GaAs0.2Sb0.8 ($E_g$ = 0.68 eV) is a semiconductor. For Ga4Fe3, the gap is zero. La3SnGa5O14 is a wide-gap material. Its gap is 4.6 eV. Dy4GaSbS9 and Lu3Ga5O12 have gaps of 2.58 and 5.53 eV, respectively. Ga0.2In0.8P exhibits a gap of around 1.54 eV.